Cu3ScS3's gap is 1.86 eV.

The conduction band of Na0.75Cu0.25In5S8 lies approximately 1.85 eV above its valence band.